Band gap
- PbTe0.6Se0.35S0.05: 0.31 eV
- bismuth tellurium chloride: 0.7 eV
- bismuth telluride: 0.15 eV
- GeBi4Te7: 0.21 eV
- copper aluminum ditelluride (CuAlTe2): 2.06 eV
- Sb2Se1.5Te1.5: 0.09 eV